TiSiRu₂ is a narrow-gap material whose band gap is 0.24 eV.

The band gap of ZrRuSi is 0 eV, as it is metallic.